The forbidden gap is 0 eV for La3InO, 0 eV for La4Bi3, 0 eV for La3Sn5, 2.79 eV for LaBi2ClO4, 0 eV for La5Rh4, 0 eV for LaPtSi, 0 eV for AlLa3, 5.7 eV for Cs2LiYBr6, 2.2 eV for Li3N and 2.54 eV for Li2EuGeS4.